Measured properties

PrPtCd (P-62m, powder) by measurement -> unit cell a = 7.623 Å
SrCuSF (P4/nmm) by measurement -> unit cell a = 3.957 Å, c = 8.66 Å
CeSF (P4/nmm) by measurement -> unit cell a = 3.993 Å, c = 6.95 Å
C4H5NO2 (P21/c, 120 K) by measurement -> unit cell 9.14 Å³ per atom
NaCoH4SO6F (P21/m, 298 K) by measurement -> unit cell 9.90 Å³ per atom
CeFeW3O12 (P-1) by measurement -> unit cell 13.14 Å³ per atom
Yb(FeSb3)4 (Im-3, powder, 3 K) by measurement -> unit cell a = 9.13 Å
Al2TiO5 (Cmcm, pseudobrookite, Cmcm setting) by measurement -> unit cell a = 3.6 Å
CdTe0.7S0.3 (F-43m) by measurement -> unit cell a = 6.297 Å
CdPHO3 (R-3, 293 K) by measurement -> unit cell a = 13.509 Å, c = 8.379 Å, 12.26 Å³ per atom
VPb2O2F5 (P-1, 100 K) by measurement -> unit cell a = 5.668 Å, b = 7.349 Å, c = 8.315 Å
Mn3B7ClO13 (Pca21) by measurement -> unit cell a = 8.678 Å, b = 8.688 Å, c = 12.29 Å, 9.65 Å³ per atom